- Er2Ge2Mg (P4/mbm, roughly, by neutron diffraction): Néel temperature (measured) 4 K
- MnIr (P4/mmm, roughly): Néel temperature (measured) 1145 K
- FeCu2GeSe4 (I-42m, by magnetic susceptibility, on a polycrystal): Néel temperature (measured) 20 K
- EuIrAl4Si2 (P4/mmm, of the Eu moments, to an incommensurate order, by heat capacity, on a single crystal, for Eu): Néel temperature (measured) 14.7 K
- Fe2PO5 (I41/amd): Néel temperature (measured) 408 K
- AgCrO2 (R-3m, roughly, from the magnetic susceptibility, on a polycrystal): Néel temperature (measured) 21 K
- FePO4 (Cmcm, by SQUID magnetometry, on a powder): Néel temperature (measured) 56.5 K
- Np3Se5 (Pnma, by magnetic susceptibility, on crushed single crystals): Néel temperature (measured) 36 K
- AuGeNd (P63mc, but 3.4 K by heat capacity, by magnetic susceptibility): Néel temperature (measured) 3.7 K
- B4Rh4Sm (P42/nmc, by heat capacity): Néel temperature (measured) 0.87 K
- SmTiGe (P4/nmm, of the Sm moments, by magnetic susceptibility, for Sm): Néel temperature (measured) 265 K
- La2Cu2O5 (Pbam, by NMR and muon spin relaxation): Néel temperature (measured) 120 K
- EuCd2As2 (P-3m1, from the magnetic susceptibility, on a single crystal): Néel temperature (measured) 9.5 K
- MnF2 (P42/mnm): Néel temperature (measured) 67 K
- CoTa2O6 (P42/mnm): Néel temperature (measured) 6.6 K
- Cs2CoCl4 (Pnma, by neutron diffraction, on a single crystal): Néel temperature (measured) 0.217 K
- EuAg4Sb2 (R-3m, roughly, from magnetisation, resistivity and heat capacity, on a single crystal): Néel temperature (measured) 10.5 K
- HoB4 (P4/mbm): Néel temperature (measured) 7.1 K
- Au2Gd (I4/mmm): Néel temperature (measured) 50 K
- TbSb (Fm-3m, by neutron diffraction): Néel temperature (measured) 14 K
- SrFe2As2 (I4/mmm, where the crystal also becomes orthorhombic, by neutron diffraction, on a powder): Néel temperature (measured) 205 K
- USi2Rh2 (I4/mmm, by neutron diffraction, on a polycrystal): Néel temperature (measured) 137 K
- YbBi2IO4 (P4/mmm, by heat capacity, on a powder): Néel temperature (measured) 0.21 K
- PrFeO3 (Pnma, roughly, of the Fe moments, for Fe): Néel temperature (measured) 703 K
- LiMnPO4 (Pnma, by neutron diffraction, on a single crystal): Néel temperature (measured) 33.9 K
- HoCuAs2 (P4/nmm, of the Ho moments, by neutron diffraction, on a polycrystal, for Ho): Néel temperature (measured) 4.41 K
- HoSb (Fm-3m, roughly, by magnetisation, on a single crystal): Néel temperature (measured) 5.7 K
- CeTe3 (Cmcm, by heat capacity, on a single crystal): Néel temperature (measured) 2.8 K
- Cs3Fe2Cl9 (P63/mmc, roughly, by neutron diffraction, on a powder): Néel temperature (measured) 5.4 K
- Nd2NaOsO6 (P21/c, roughly, of the Nd moments, by neutron diffraction, on a powder, for Nd): Néel temperature (measured) 16 K
- LiCrSi2O6 (P21/c, roughly, from the magnetic susceptibility, on a single crystal): Néel temperature (measured) 11 K
- HoCoO3 (Pnma, of the Ho moments, by neutron diffraction, on a polycrystal, for Ho): Néel temperature (measured) 3 K